| Compound | Forbidden gap (eV) |
|---|---|
| thallium vanadium sulfide | 1.8 |
| tin sesquisulfide (Sn₂S₃) | 1.1 |
| Ba₂AlSbS₅ | 2.57 |
| CsYbZnS₃ | 2.61 |
| Ag₈GeS₆ | 1.39 |
| CuInS0.4Se1.6 | 0.99 |